Sr2IrO4
Band gap: 0.62 eV

IrOsY
Band gap: 0 eV

CuIr2S4
Band gap: 0.15 eV

IrS2
Band gap: 0.9 eV

IrTi
Band gap: 0 eV

IrTe2
Band gap: 0 eV